Band gap
- Tl4PbSe3: 0.34 eV
- CsAgSe4: 1.63 eV